ZnO (Fm-3m, polycrystal, 298 K): Volume thermal expansion coefficient of rocksalt ZnO at 298 K and ambient pressure, the phase before the change from rocksalt to wurtzite (the phase's own value, not a difference; positive means expansion on heating); about three times that of wurtzite ZnO, 1.57e-5 1/K | measured | value 4.77 1e-5 1/K
In (I4/mmm, powder): Volume thermal expansion coefficient of solid indium compressed to between about 5.0 and 11.4 GPa, from about 300 to 500 K: the lowest value found over that pressure range (±0.4), below the 9.63e-5 1/K quoted for ambient pressure and changing little within the range. The paper omits the factor 1e-5, which is inferred from its ambient value and tabulated densities | measured | value 6.4 1e-5 1/K
ZnO (P63mc, 295 K): Volume thermal expansion coefficient of unchanged wurtzite ZnO at room temperature and ambient pressure (positive = expands on heating), the reference for the change to rocksalt ZnO, whose coefficient is about three times higher | measured | value 1.57 1e-5 1/K
ZnO (P63mc, polycrystal, 300 to 1273 K): Zero-pressure volume thermal expansion coefficient of ZnO after the change from wurtzite to rocksalt (Fm-3m), taken as constant over 300-1273 K in an equation-of-state fit to volumes measured at about 3-10 GPa. This is the rocksalt phase's own value, not a difference (positive = expands on heating) | measured | value 5.2 1e-5 1/K